Y2O2Bi
Band-gap energy: 0 eV

GeBi4Te7
Band-gap energy: 0.21 eV

Bi2BrIO2
Band-gap energy: 1.86 eV

Bi2Te2.1Se0.9
Band-gap energy: 0.33 eV

La0.92Bi1.08S3
Band-gap energy: 0.98 eV

Cs3Bi2Cl9
Band-gap energy: 3.28 eV

PbBi2Se4
Band-gap energy: 0.32 eV

BaBiClO2
Band-gap energy: 3.71 eV

Na3BiO4
Band-gap energy: 2.61 eV

Cs3Bi2I6Cl3
Band-gap energy: 2.07 eV